Going from gadolinium(III) sulfide (Gd2S3) to Rb4GeP4S12, the band gap rises from 2.55 eV to 3.0 eV. Tl4Sn5S12's band gap is approximately 1.51 eV. Pb4SCl6 is a semiconductor whose band gap is about 2.5 eV. The band gap of gallium(II) sulfide is approximately 2.5 eV. La5Cu6.33O4S7 exhibits a band gap of 2.0 eV. How wide is the band gap in Ag2CdGeS4? It's 2.32 eV. For Ba2Sb2O2S3, E_g = 2.78 eV. How wide is the band gap in Na2CuSbS3? It's about 1.8 eV. The band gap in Pb10Ag3Sb11S28 amounts to around 1.39 eV.